CsBa2SnS4Cl exhibits a band gap of 2.6 eV.

For Sm(FeGe)2, the band gap is zero.